Another example is SrIn2O4, with a gap of 3.6 eV. The gap is 3.86 eV in Ag2SO4, against 3.0 eV in LaGaS2O. The accepted value for the gap of La4Ti3O12 is 3.9 eV.